Consider PbBi0.4Sb1.6Te4, which has a band gap of about 0.16 eV.

Eu(MgBi)2 is a narrow-gap material with a band gap of 0.3 eV.